The accepted value for the energy gap of AlH₃ is around 3.72 eV. What is the energy gap of Cu₂PHO₅? It is around 3.2 eV.